Ba2La2Zn(WO6)2 ($E_g$ = 3.75 eV) is a wide-gap material.

The gap of ZnSb2O6 is 3.38 eV.